copper indium sulfide (CuInS2)
Forbidden gap: 1.53 eV

UNi2In
Forbidden gap: 0 eV

In0.821Ga0.179As
Forbidden gap: 0.54 eV

HgGaInS4
Forbidden gap: 2.41 eV

SmInO3
Forbidden gap: 4.12 eV

mercury indium selenide
Forbidden gap: 1.45 eV

silver indium oxide (AgInO2)
Forbidden gap: 1.92 eV

Ba2BiInSe5
Forbidden gap: 1.4 eV

indium monophosphide
Forbidden gap: 1.35 eV

Na3InP2
Forbidden gap: 1.37 eV